The conduction band of Cs3Bi0.96Sb1.04Br9 lies around 2.47 eV above its valence band.

KPb2Br5's forbidden gap is approximately 4.12 eV.

Rb2CuCl2Br2 is a semiconductor. Its forbidden gap is about 1.88 eV.

Another example is silver(I) bromide (AgBr), with a forbidden gap of 2.6 eV.

Cs2SnCl2.35Br3.65 ($E_g$ = 3.4 eV) is a wide-gap material.

Hg3AsS4Br has a wider forbidden gap (2.43 eV) than Hg2TeBr3 (2.03 eV).

The forbidden gap of cuprous aluminum tetrabromide (CuAlBr4) is about 4.39 eV.

Cs2SnGeBr6 is a semiconductor whose forbidden gap is 1.9 eV.

The conduction band of CsCu2Br3 lies 3.89 eV above its valence band.